Take the band gap of Pb0.67La0.22TiO3 to be 3.26 eV. For bismuth titanium niobate (Bi₃TiNbO₉), E_g = 3.1 eV. What is the band gap of calcium titanate (CaTiO₃)? It is about 3.5 eV. E_g(Y0.667Cu3Ti4O12) = 1.8 eV. Ti₃Se₄ is a metal (E_g = 0 eV). The band gap of Ti₇₀Nb₃₀ is 0 eV, as it is metallic. The band gap in Bi₁₂TiO₂₀ amounts to 3.1 eV. The accepted value for the band gap of cesium titanium bromide (Cs₂TiBr₆) is 1.8 eV. Titanium monoboride (TiB) has a band gap of 0 eV. It is a metal. The conduction band of Ca0.98Mg0.02TiO3 lies 3.44 eV above its valence band.